What is the energy gap of Sr₃SbN? It is 1.15 eV.

Rb₄CuSb₂Cl₁₂ is a semiconductor with an energy gap of about 0.9 eV.

Take the energy gap of Ba₂FeSbS₅ to be about 0.95 eV.

The valence and conduction bands of Tl₃SbS₃ are separated by around 1.8 eV.

Bi1.1Sb0.9Te2S ($E_g$ = 0.36 eV) is a narrow-gap material.

YPtSb has a 0.16 eV energy gap.